CsCdCl3 has a wider forbidden gap (4.75 eV) than CdGa2O4 (3.5 eV).

Going from Cd3As1.32P0.68 to K2Cd(SeO3)2, the forbidden gap rises from 0.23 eV to 4.77 eV.

$E_g$(C2H8CdI2N4S2) = 3.83 eV.

Take the forbidden gap of Zn0.11Cd0.89Se to be 1.82 eV.

CdLa2S4 is known to have a forbidden gap of 2.6 eV.

What is the forbidden gap of CdTeO3? It is 3.9 eV.

The valence and conduction bands of CdGa2S4 are separated by approximately 3.44 eV.

CdAl2S4 is a wide-gap material. Its forbidden gap is approximately 4.2 eV.